TlFeSe2 has a bandgap of 0.68 eV. Take the bandgap of Tl2TeI6 to be 1.47 eV. Thallium pentasulfide is a semiconductor with a bandgap of 1.5 eV. CsTl0.9Cl3 (E_g = 2.5 eV) is a semiconductor.